| Crystal | Eg (eV) |
|---|---|
| Cu2Se | 1.2 |
| Cu0.635Ga0.62Ge0.375S2 | 2.29 |
| Sr2ScO3CuSe | 2.95 |
| Sr2InO3CuSe | 1.88 |
| CuGaS0.5Se1.5 | 1.87 |
| Cu3TaS4 | 2.75 |
| Cu2GeS1.2Se1.8 | 1.26 |
| CuTe2Cl | 1.2 |
| Cu3Sn | 0 |
| KCu3S2 | 1.46 |